Laboratory data

AgH3C4S2N2O4F6 (P21/c, 100 K) | measured | unit cell 13.6 Å³ per atom
SnTe (Fm-3m) | measured | unit cell a = 6.29 Å, 31.1 Å³ per atom
Cd0.5Sr0.5F2 (Fm-3m, 300 K) | measured | unit cell a = 5.61 Å
TiFe0.85Ni0.15 (Pm-3m) | measured | unit cell a = 2.98 Å
Zr2Ni12P7 (P-6) | measured | unit cell a = 8.99 Å, c = 3.58 Å, 11.9 Å³ per atom
CaBPO5 (P3121) | measured | unit cell a = 6.68 Å, c = 6.61 Å, 10.6 Å³ per atom
Rb2PuCl6 (P63mc) | measured | unit cell a = 7.38 Å, c = 11.88 Å, 31.1 Å³ per atom
Ti2.472Al1.512Si0.016 (P63/mmc) | measured | unit cell a = 5.77 Å, c = 4.63 Å
GdCr3(BO3)4 (C2/c, powder, beta, monoclinic polytype, C2/c setting, 300 K) | measured | unit cell a = 7.39 Å, b = 9.49 Å, c = 11.4 Å
K3B6ClO10 (R3m, 296 K) | measured | unit cell a = 10.07 Å, c = 8.86 Å, 13.0 Å³ per atom
Pr2Se2O (P21/c) | measured | unit cell 23.3 Å³ per atom
NbCl4 (C2/m) | measured | unit cell b = 6.82 Å